The band gap of ZrN is 0 eV, as it is metallic. For LiMgN, the band gap is 3.3 eV. The band gap of UN is 0 eV, as it is metallic. Ca2ZnN2 is known to have a band gap of approximately 1.6 eV. Mo6S6Br2 is a metal, with no band gap. TbMo6Se8 is a metal, with no band gap. The band gap of NbMo6S8 is 0 eV, as it is metallic. Bi2MoO6 is a semiconductor with a band gap of 2.7 eV. For TlMo6O17, the band gap is zero. For MoC0.5B0.5, the band gap is zero.